Band gap
- Lu0.5Sc0.5FeO3: 1.75 eV
- NaFe(WO₄)₂: 2.3 eV